Values from experiment

When PtTe2 (P-3m1, for the 4f7/2 line, counted from the Fermi level, by x-ray photoemission, on a single crystal, for Pt) is measured, the core-level binding energy is 72.5 eV.